Band gap
- LaOMnAs: 1.07 eV
- Ca4Al2O6Fe2As2: 0 eV
- CaAs3: 0.17 eV
- In3As1.989P1.011: 0.7 eV
- Ga0.938In0.062As0.059Sb0.941: 0.64 eV
- RhAsSb: 0.4 eV